How wide is the band gap in Al0.9In1.1Se3? It's about 2.3 eV. ZnIn₂Se₄ possesses a band gap of 1.82 eV. Hf₂InC is a metal, with no band gap. Ca₂InN is a metal (E_g = 0 eV).